RuPAs is a semiconductor with a band gap of about 0.8 eV. For SRO (SrRuO₃), the band gap is zero. For Pb2Ru2O6.5, the band gap is zero. E_g(RuGa₂) = 0.42 eV. RuSb₂Te possesses a band gap of 1.2 eV. LaRu₄As₁₂ has no band gap: it is a metal. Lithium ruthenate exhibits a band gap of around 0.11 eV. Ru₂Sc has a band gap of 0 eV. It is a metal. The band gap of BiRu is 0 eV, as it is metallic. RuS1.90's band gap is about 1.25 eV.